compound	value (measured) [m^4/C^2]
KTaO3 (Pm-3m): Hydrostatic electrostriction coefficient Qh of cubic KTaO3, equal to the slope of the inverse static dielectric susceptibility with hydrostatic pressure divided by 2 eps0, (1/(2 eps0)) d(1/chi)/dp. Positive means that compression lowers the permittivity. Experimental value quoted from Uwe and Sakudo (1975), being the sum Q11 + 2 Q12 of their components (0.087 and -0.023 m^4/C^2); temperature not stated	0.041